Measured properties

CrTe2 (P-3m1) by measurement -> saturation moment per atom 0.7 μB
Fe2.25Mn0.75Si (Fm-3m) by measurement -> saturation moment per atom 0.65 μB
Nd0.75Ba0.25MnO3 (Pnma, orthorhombic distorted perovskite (pseudocubic)) by measurement -> saturation moment per atom 0.6 μB
Gd (P63/mmc) by measurement -> saturation moment per atom 7.6 μB
Mn1.9Fe1.1Sn (P63/mmc, 5 K) by measurement -> saturation moment per atom 1.1 μB
TbCo2B2C (I4/mmm, 2 K) by measurement -> saturation moment per atom 1.3 μB
Sr3Cr2O8 (C2/c, monoclinic, orbitally ordered, 1.5 K) by measurement -> saturation moment per atom 0.15 μB
Mn2RhSn (I-4m2, inverse tetragonal Heusler, 1.8 K) by measurement -> saturation moment per atom 0.49 μB
NdSb (Fm-3m, 1.8 K) by measurement -> saturation moment per atom 1.4 μB
CePd2P2 (I4/mmm, ThCr2Si2-type tetragonal) by measurement -> saturation moment per atom 0.39 μB
Co1.7MnGa1.3 (F-43m, 5 K) by measurement -> saturation moment per atom 0.59 μB
Pr5Co19B6 (P6/mmm) by measurement -> saturation moment per atom 0.79 μB